YN
Energy gap: 1.5 eV

Ba3NaN
Energy gap: 0 eV

Ni3CuN
Energy gap: 0 eV

LaZrO2N
Energy gap: 2.8 eV

Li3N
Energy gap: 2.2 eV

CaMg2AlN3
Energy gap: 3.54 eV

Mn3AlN
Energy gap: 0 eV

Zr2.86N3.52O0.48
Energy gap: 1.75 eV

Hg(CNO)2
Energy gap: 4.4 eV

Ba2Si5N8
Energy gap: 4.43 eV